## Rh (Fm-3m, fitted with a bulk modulus of 251 GPa, at room temperature, by x-ray diffraction under pressure, on a powder)
Experimental results
pressure derivative of the bulk modulus: 5.7

## PbF2 (Pnma, by x-ray diffraction under pressure, on a powder)
Experimental results
pressure derivative of the bulk modulus: 7.9